CePd2In has a band gap of 0 eV. It is a metal.

PdPS exhibits a band gap of 1.4 eV.

What is the band gap of Pd0.5Co0.5? It has none, as it is a metal.

Pd has no band gap: it is a metal.

Pd16S7 is a metallic conductor, and has no band gap.

Pd2Se has a band gap of 0 eV. It is a metal.

Another example is ErPdSb, with a band gap of 0.28 eV.

LaPd3 has no band gap: it is a metal.

UPd2Si2 is metallic, so its band gap is 0 eV.

EuPd2Sb2 is metallic, so its band gap is 0 eV.